Table 3. Energy gap of some solids
Material	Eg (eV)
Hg7InS6Cl5	2.54
In0.821Ga0.179As	0.54
Eu3InP3	0.5
Ba3In2Cu2S2O5	1.77
Ga0.75In0.25Sb	0.5
Li2In2SiS6	3.61
KInSnS4	2.3
In4SnSe4	1.6
Cu0.8Ag0.2In5S8	1.34
CuGa0.95In0.05Se2	1.65